Rb2HC3N3O3 has a band gap of 4.96 eV. NaFe(WO4)2 has a band gap of about 2.3 eV. HoVO4 is known to have a band gap of approximately 3.79 eV. The band gap of AgIn(WO4)2 is about 3.12 eV.